Ga0.4In1.6Se3 has a bandgap of around 2.04 eV.

RhSe₃ and GeS0.39Se0.61 have bandgaps of 0.7 and 1.33 eV, respectively.

BaZnGeSe₄ is known to have a bandgap of around 2.46 eV.

CGSe (CuGaSe₂) has a bandgap of 1.68 eV.

Another example is BaGdCuSe₃, with a bandgap of around 1.96 eV.